For Fe2Mo3O8, $E_g$ = 1.0 eV. Na3C3N3O3 is known to have a band gap of around 5.06 eV. Ni0.5Zn0.5Fe2O4 is a semiconductor. Its band gap is 2.02 eV. Li0.062Ni0.938O is a wide-gap material. Its band gap is approximately 3.89 eV.